| Compound | Eg (eV) |
|---|---|
| Bi2O2(OH)(NO3) | 3.24 |
| Li2Cd3(SeO3)4 | 4.88 |
| Ta2O5 | 4.0 |
| LiMn2O4 | 1.2 |
| CeTi2O6 | 2.7 |
| Cu6Ge6O18 | 3.47 |